USi2Ru2 (I4/mmm) | experimental | unit cell a = 4.196 Å, c = 9.745 Å, 17.16 Å³ per atom
Te2Os (Pa-3) | experimental | unit cell a = 6.369 Å, 21.53 Å³ per atom
Fe1.91P0.0539O3 (R-3c) | experimental | unit cell a = 5.03 Å, c = 13.762 Å
PrTi2Al20 (Fd-3m, 298 K) | experimental | unit cell a = 14.725 Å, 17.35 Å³ per atom